Band gap
- Ag5SbS4: 1.6 eV
- silver subfluoride (Ag2F): 0 eV
- AgH3C4IN: 2.92 eV
- Ag2PbGeS4: 1.68 eV
- silver chromium dioxide (AgCrO2): 1.68 eV
- Ag2S (monoclinic): 1.0 eV
- Cs2AgTlCl6: 1.96 eV
- AgAlGeSe4: 2.02 eV
- AgSb0.3Bi2.7S5: 0.6 eV
- AgMnO2: 1.43 eV